Experiment gives Co1.334Ni1.666Sn2S2 (R-3m) a unit cell of a = 5.414 Å, c = 13.196 Å.

Experiment gives SrCa(FeO2)2 (P4/mmm, 295 K) a unit cell of a = 3.957 Å.

Experiments find that KRh4Sb10Sn2 (Im-3, filled skutterudite, 300 K) has a unit cell of a = 9.282 Å.

Experiment gives Sc2Si4Ru3 (C2/c, 293 K) a unit cell of 14.74 Å³ per atom.

Experiments find that CaTe3O8 (C2/c) has a unit cell of b = 5.662 Å, c = 9.994 Å.

Experiments find that MgTe2 (Pa-3) has a unit cell of a = 7.025 Å, 28.89 Å³ per atom.

Experiments find that Li2Mo4O13 (P21, 153 K) has a unit cell of 13.11 Å³ per atom.

Experiments find that K2PO3F (Pnma) has a unit cell of a = 7.543 Å, b = 5.953 Å, c = 10.16 Å.

Experiment gives Sr2ZnGe2S6O (P-421m, powder, 295 K) a unit cell of a = 9.431 Å, c = 6.184 Å.

Experiments find that BaSr2Mn2Si4O14 (C2) has a unit cell of 12.65 Å³ per atom.

Experiments find that TiNiO3 (R-3, powder, 295 K) has a unit cell of a = 5.03 Å, c = 13.784 Å.

Experiments find that MgSiO3 (R-3) has a unit cell of a = 4.729 Å, c = 13.561 Å.

Experiment gives Mn2Sb (P4/nmm, tetragonal Cu2Sb-type) a unit cell of a = 4.078 Å, c = 6.557 Å.

Experiment gives CsUO3Cl (P21/m, 296 K) a unit cell of a = 7.777 Å, b = 4.125 Å, c = 8.77 Å.

Experiment gives TmH9C4N2O8 (Pca21, 290 K) a unit cell of a = 18.229 Å, b = 6.549 Å, c = 7.543 Å, 9.38 Å³ per atom.

Experiment gives C18H18Br2N2O2 (P-1, 296 K) a unit cell of a = 4.946 Å, b = 8.66 Å, c = 10.729 Å.

Experiment gives C6H4Cl5Mo2Se4 (R-3, 300 K) a unit cell of a = 16.996 Å, c = 14.293 Å, 18.92 Å³ per atom.

Experiments find that Ti4Cu2O (Fd-3m) has a unit cell of a = 11.435 Å, 13.35 Å³ per atom.

Experiments find that H10C5N2F2 (C2/c, 100 K) has a unit cell of 8.59 Å³ per atom.

Experiments find that SnH14C4Br4N2 (P21/c, 298 K) has a unit cell of 13.13 Å³ per atom.

Experiment gives AlPS4 (P222) a unit cell of a = 5.61 Å, b = 5.67 Å, c = 9.05 Å, 23.99 Å³ per atom.

Experiment gives In1.02Pd2.1Cu0.88 (I4/mmm) a unit cell of a = 4.104 Å, c = 7.174 Å.

Experiment gives LaVO4 (P21/c, powder, monoclinic (monazite type), P21/n setting) a unit cell of b = 7.281 Å, c = 6.722 Å.

Experiments find that AlHO2 (Cmc21) has a unit cell of a = 2.876 Å, b = 12.24 Å, c = 3.709 Å, 8.16 Å³ per atom.